Table 3. Gap of some solids
Material	$E_g$ (eV)
InMo3Se3	0
TlInTe2	0.86
Ga0.8In1.2Se3	2.19
UIn3	0